For ThOs3B2, the band gap is zero.

AgTh2 has no band gap: it is a metal.

The band gap of ThBe13 is 0 eV, as it is metallic.

ThPt2 is metallic, so its band gap is 0 eV.

ThGa4Co has no band gap: it is a metal.

AlTh2 is a metallic conductor, and has no band gap.

Os3Th7 has a band gap of 0 eV. It is a metal.

For ThSO, the band gap is about 2.22 eV.

ThC2 is a metal (Eg = 0 eV).

ThIrSi has a band gap of 0 eV. It is a metal.